Pb2Rh has a band gap of 0 eV. It is a metal.

The band gap of Pb0.67La0.22TiO3 is 3.26 eV.

La3Rh4Pb13 is a metal ($E_g$ = 0 eV).

The band gap of Pb3Sb8S15 is 1.6 eV.

CsPbBr0.3Cl2.7 is known to have a band gap of 2.86 eV.

How wide is the band gap in lead iodide? It's about 2.32 eV.

The valence and conduction bands of barium orthoplumbate (Ba2PbO4) are separated by about 1.7 eV.

The accepted value for the band gap of Pb0.4Ca0.3Sr0.3MoO4 is 3.4 eV.

Pb3Yb is metallic, so its band gap is 0 eV.

Take the band gap of Ag7PbP3S12 to be 2.09 eV.